How wide is the bandgap in cadmium metasilicate? It's approximately 5.1 eV.

Li₂CdSiS₄ is a wide-gap material with a bandgap of approximately 3.76 eV.